Band gap
- PbTe0.6Se0.35S0.05: 0.31 eV
- Co2Ge3Te3: 0.77 eV
- Cd0.908Zn0.092Te: 1.56 eV
- Sr2CaTeO6: 3.75 eV
- NdCuTeO: 2.26 eV
- Bi3Te: 0 eV
- Te: 0.33 eV
- Cd0.9432Zn0.0568Te: 1.55 eV
- Li2TeS3: 1.95 eV
- BaZn(TeO3)Cl2: 4.48 eV